MoAs₂ is a metal, with no bandgap. PrOs₄As₁₂ has a bandgap of 0 eV. It is a metal. ZnAs has a wider bandgap (0.9 eV) than In0.91Ga0.09As (0.47 eV).